[measured] NaH (Fm-3m, relative to tetramethylsilane, by solid-state NMR, on a commercial sample of 95% purity, for H): NMR chemical shift = 3.7 ppm
[measured] ZnF2 (P42/mnm, relative to CFCl₃, by magic-angle-spinning NMR, for F): NMR chemical shift = -200.7 ppm